SnS has a 1.08 eV band gap. SnTe is a narrow-gap material. Its band gap is around 0.18 eV. Sn2P2Se6 has a 1.73 eV band gap. For Pd2SnU2, the band gap is zero. Going from Bi2Sn2O7 to Rb2SnBr3Cl3, the band gap rises from 2.75 eV to 3.14 eV. The conduction band of Cs2SnCl5.6Br0.4 lies 3.87 eV above its valence band. For CsSnCl2.7Br0.3, the band gap is 2.71 eV. It takes 1.65 eV to lift an electron across the band gap of La2SnSe5. SnS0.4Se1.6 has a band gap of 1.41 eV.